The accepted value for the band gap of holmia (Ho₂O₃) is 5.3 eV.

Holmium bismuthide (HoBi) is metallic, so its band gap is 0 eV.